Values from experiment

[experimental] Mg (P63/mmc): transverse speed of sound = 3.1 km/s
[experimental] Ca3Al2Si3O12 (Ia-3d, from the shear modulus): transverse speed of sound = 5.5 km/s